Table 5. Band gap of some solids
Material	E_g (eV)
Rb2TeI6	1.43
HgIn2Te4	0.86
Ge8Sb2Te11	0.58
Cu0.68Ag0.3InTe2	0.9